Bandgap
- copper germanium sulfide: 1.59 eV
- BaCeCuS3: 1.8 eV